Rb3Nb2Br9 (P63/mmc) was studied experimentally, and its unit cell equals a = 7.587 Å, c = 17.97 Å, 31.99 Å³ per atom.
EuF3 (Pnma, 293 K) was studied experimentally, and its unit cell equals a = 6.623 Å, b = 7.018 Å, c = 4.396 Å.
Ti2.48Co5.52B2 (P4/mbm) was studied experimentally, and its unit cell equals a = 8.391 Å, c = 3.01 Å.
Ho2Ni15B9 (Cmce) was studied experimentally, and its unit cell equals a = 16.001 Å, b = 11.656 Å, c = 11.323 Å, 10.15 Å³ per atom.
As measured, Mn3O4 (I41/amd, ceramic, tetragonally distorted spinel) is found to have a unit cell of a = 5.763 Å, c = 9.471 Å.
LuOBr (P4/nmm) was studied experimentally, and its unit cell equals a = 3.765 Å, c = 8.354 Å.
Al0.864Ge0.136Ni (Pm-3m) was studied experimentally, and its unit cell equals a = 2.889 Å.
EuPd3S4 (Pm-3, charge-ordered cubic palladium bronze, 301 K) was studied experimentally, and its unit cell equals a = 6.663 Å.
As measured, TbInCu2 (Fm-3m) is found to have a unit cell of a = 6.616 Å, 18.10 Å³ per atom.
TaNO (C2/m, powder) was studied experimentally, and its unit cell equals a = 12.931 Å, b = 3.874 Å, c = 6.698 Å.
As measured, PdRh (Fm-3m) is found to have a unit cell of a = 3.85 Å.
Pr2MgTiO6 (Pnma, ceramic, orthorhombic perovskite, Mg/Ti disordered, Pnma setting, 300 K) was studied experimentally, and its unit cell equals a = 5.571 Å, b = 7.789 Å, c = 5.489 Å.
Bi2Se3 (R-3m, rhombohedral tetradymite-type, hexagonal setting) was studied experimentally, and its unit cell equals a = 4.136 Å, c = 28.615 Å.
Fe2TiSn (Fm-3m, powder, L2_1 full Heusler, 300 K) was studied experimentally, and its unit cell equals a = 6.065 Å.
Mo2PbSe2O11 (P-1, 200 K) was studied experimentally, and its unit cell equals 14.79 Å³ per atom.
MgSiH12O6F6 (P21/c) was studied experimentally, and its unit cell equals 10.32 Å³ per atom.
H4C5INO (Pna21, 100 K) was studied experimentally, and its unit cell equals a = 11.533 Å, b = 12.833 Å, c = 4.247 Å, 13.10 Å³ per atom.
As measured, Li2MgTiO4 (Fm-3m) is found to have a unit cell of a = 4.159 Å.
Cu3BPd3 (Fd-3m) was studied experimentally, and its unit cell equals a = 11.136 Å.
Li2MnP4O12 (Pnma, 296 K) was studied experimentally, and its unit cell equals a = 9.43 Å, b = 9.275 Å, c = 10.097 Å, 11.62 Å³ per atom.
CaAl2SiO6 (C2/c) was studied experimentally, and its unit cell equals b = 8.652 Å, c = 5.274 Å.
As measured, CeZnAsO (P4/nmm, powder) is found to have a unit cell of a = 4.069 Å, c = 8.995 Å.
Zr5Sn4 (P63/mcm, powder, hexagonal filled Mn5Si3 type (Ti5Si4 type in paper)) was studied experimentally, and its unit cell equals c = 5.933 Å.
As measured, KCd3H8Cl7O4 (P21/m) is found to have a unit cell of 16.45 Å³ per atom.
GaCu(CN)4 (P-43m, powder) was studied experimentally, and its unit cell equals a = 5.729 Å.
Ca0.9642La0.0306Pr0.0052F2.0358 (Fm-3m) was studied experimentally, and its unit cell equals a = 5.485 Å.
Sr4V2Se6O21 (Fdd2, 296 K) was studied experimentally, and its unit cell equals a = 12.158 Å, b = 25.161 Å, c = 12.859 Å, 14.90 Å³ per atom.
CaCr2P2O8 (C2/c) was studied experimentally, and its unit cell equals 12.50 Å³ per atom.
As measured, FeB (Pnma, powder) is found to have a unit cell of b = 2.947 Å.
As measured, Sc6Te2Ru (P-62m, polycrystal, 1.5 K) is found to have a unit cell of a = 7.689 Å, c = 3.835 Å.
Ba0.32K0.68Fe2As2 (I4/mmm, 293 K) was studied experimentally, and its unit cell equals a = 3.883 Å, c = 13.538 Å.
As measured, K2ScSi2O6F (P42/mnm, 293 K) is found to have a unit cell of a = 8.994 Å, c = 8.276 Å, 13.95 Å³ per atom.